In the laboratory, TmNi2B2C (I4/mmm, for Tm, 0.05 K) shows an ordered moment of 4.8 μB.
In the laboratory, Cr2O3 (R-3c, for Cr) shows an ordered moment of 2.48 μB.
In the laboratory, Mn3Ge (Pm-3m, powder, for Mn) shows an ordered moment of 0.87 μB.
In the laboratory, Sr2La(FeO3)3 (R-3c, for Fe, 2 K) shows an ordered moment of 3.53 μB.
In the laboratory, HoMn6Ge6 (P6/mmm, for Mn, 2 K) shows an ordered moment of 1.94 μB.
In the laboratory, LuFe2 (Fd-3m, polycrystal, for Fe, 4.2 K) shows an ordered moment of 1.69 μB.
According to lab measurements, Er2CoGa8 (P4/mmm, powder, tetragonal Ho2CoGa8-type, for Er, 0.3 K) has an ordered moment of 4.71 μB.
In the laboratory, Nb3CoS6 (P6322, for Co) shows an ordered moment of 1.96 μB.
In the laboratory, TbNiC2 (Amm2, for Tb, 16 K) shows an ordered moment of 6.8 μB.
In the laboratory, NaMnF4 (P21/c, powder, for Mn, 4 K) shows an ordered moment of 3.5 μB.
In the laboratory, TbMnSi (P4/nmm, powder, for Mn, 2 K) shows an ordered moment of 2.2 μB.
In the laboratory, CeAs (Fm-3m, at a low temperature, for Ce) shows an ordered moment of 0.85 μB.
In the laboratory, BaFe2As2 (Fmmm, low-temperature orthorhombic, for Fe) shows an ordered moment of 1 μB.
According to lab measurements, La2LiOsO6 (P21/c, at 3.5 K, by neutron diffraction, on a powder, for Os) has an ordered moment of 1.81 μB.
According to lab measurements, Sr2Nd(FeO3)3 (C2/c, for Fe, 5 K) has an ordered moment of 2.25 μB.
In the laboratory, LaMn2Si2 (I4/mmm, roughly, the total moment in a canted structure, at 2 K, by neutron diffraction, for Mn) shows an ordered moment of 2.4 μB.
According to lab measurements, Ni3Al (Pm-3m, cubic Cu3Au type (L1_2), for Ni) has an ordered moment of 0.075 μB.
In the laboratory, DyTiGe (P4/nmm, give or take 0.2, at 2 K, by neutron diffraction, on a powder, for Dy) shows an ordered moment of 9.4 μB.
In the laboratory, BaMnSbF (P4/nmm, powder, tetragonal ZrCuSiAs-type, for Mn, 4 K) shows an ordered moment of 3.66 μB.
In the laboratory, NdMn5FeGe6 (P6/mmm, for Mn, 30 K) shows an ordered moment of 2.4 μB.
According to lab measurements, NdRhIn5 (P4/mmm, with a spin-only form factor, at 1.6 K, by neutron diffraction, on a single crystal, for Nd) has an ordered moment of 2.61 μB.
According to lab measurements, Eu0.88Ca0.12Fe2As2 (I4/mmm, ThCr2Si2-type parent, for Eu) has an ordered moment of 7 μB.
In the laboratory, CuSO4 (Pnma, roughly, by neutron diffraction, for Cu) shows an ordered moment of 1 μB.
In the laboratory, Fe3Ge (P63/mmc, hexagonal kagome, Mn3Sn type, for Fe) shows an ordered moment of 2 μB.